With a forbidden gap of approximately 3.23 eV, Zn2InGaO5 is a wide-gap material.

TlInGe2Se6 possesses a forbidden gap of about 2.38 eV.

For In3Ir, the forbidden gap is zero.

YIn3 is metallic, so its forbidden gap is 0 eV.

InN possesses a forbidden gap of 0.7 eV.

CdIn2S4 has a 2.28 eV forbidden gap.